| Material | E_g (eV) |
|---|---|
| CsPb₂Br₅ | 3.4 |
| Cs2SnCl5.77Br0.23 | 4.63 |